Scandium iodate (Sc(IO₃)₃) possesses a band gap of 4.52 eV. Sr₃Sc₂Cu₂Se₂O₅ has a wider band gap (2.9 eV) than Mg(ScSe₂)₂ (2.3 eV). The band gap is 6.0 eV in lanthanum scandate, against 3.8 eV in AgScO₂. For SrScCuS₃, $E_g$ = 2.24 eV. What is the band gap of Sc₃NiC₄? It has none, as it is a metal. RbSc(SeO₃)₂ is a wide-gap material with a band gap of around 4.9 eV. How wide is the band gap in scandium sesquioxide? It's 6.0 eV. Scandium monosulphide (ScS) is metallic, so its band gap is 0 eV.